Experimental results

[experimental] La(MnGe)2 (I4/mmm, roughly, the net moment of a noncollinear order, at 10 K, by SQUID magnetometry, on a single crystal): net moment = 3.12 μB per formula unit
[experimental] EuPd2 (Fd-3m, by magnetisation measurements, on a single crystal): net moment = 7 μB per formula unit
[experimental] Sc3In (P63/mmc, extrapolated to 0 K, by magnetisation measurements): net moment = 0.135 μB per formula unit
[experimental] Mn2VGa (Fm-3m, at 5 K, on a polycrystal): net moment = 1.88 μB per formula unit
[experimental] CeFe9Si4 (I4/mcm, with an Fe₃Si impurity's share subtracted, at 10 K, by magnetometry in 7 T): net moment = 5.7 μB per formula unit
[experimental] CrO2 (P42/mnm, roughly, at 10 K, by magnetometry, on a powder): net moment = 2 μB per formula unit
[experimental] PdMnSb (F-43m): net moment = 3.95 μB per formula unit
[experimental] Ga4Fe3 (C2/m, at a low temperature, from the saturation magnetisation, on a single crystal): net moment = 4.5 μB per formula unit
[experimental] Cu2OSeO3 (P213, at 2 K, by SQUID magnetometry, on a single crystal): net moment = 1 μB per formula unit
[experimental] Co2B (I4/mcm, at a low temperature, by magnetometry, on a single crystal): net moment = 1.62 μB per formula unit
[experimental] CeCuSi (P63/mmc, roughly, extrapolated to zero field, at 4.2 K, by high-field magnetisation, on a powder): net moment = 1.2 μB per formula unit
[experimental] AlNi3 (Pm-3m, at a low temperature): net moment = 0.225 μB per formula unit
[experimental] Fe3Sn2 (R-3m, roughly, at 5 K): net moment = 5.91 μB per formula unit
[experimental] ZrZn2 (Fd-3m, roughly, at 1.8 K, by magnetisation measurements): net moment = 0.17 μB per formula unit
[experimental] YCo4B (P6/mmm, with saturation not fully attained at 9 T, at a low temperature, by magnetisation measurements, on a polycrystal): net moment = 2.82 μB per formula unit
[experimental] VBO3 (R-3c, from static magnetisation): net moment = 1.81 μB per formula unit
[experimental] TiCo2Sn (Fm-3m, at 5 K, by SQUID magnetometry, on a polycrystal): net moment = 1.97 μB per formula unit